Some typical values of the band gap are 2.5 eV for NiC2(SN)2, 1.95 eV for Li2TeS3, 3.32 eV for Cs2ZnGe3S8, 2.2 eV for tin(IV) sulfide (SnS2), 2.0 eV for CsCuCe2S6, 0 eV for Na3Cu4S4, 0 eV for niobium(IV) sulfide (NbS2), 1.8 eV for silver orthothioantimonite (Ag3SbS3), 2.78 eV for K2Au2SnS4 and 1.0 eV for ytterbium(II) sulfide (YbS).